Measured properties

| composition | Young's modulus [GPa], lab-measured |
|---|---|
| Y2O3 (Ia-3, polycrystal, 99.7% dense) | 179.8 |
| HfNbTaTiZrC5 (Fm-3m, 300 K) | 443 |